Measured properties

compound & method & magnetic order \\
\hline
BaNiS2 (P4/nmm, down to 2 K, by magnetisation measurements, on a powder) & experiment & none \\
DyFe4Al8 (I4/mmm, with cycloids of both Fe and Dy moments, at 20 K, by resonant soft x-ray diffraction, on a single crystal, for Dy) & experiment & antiferromagnetic \\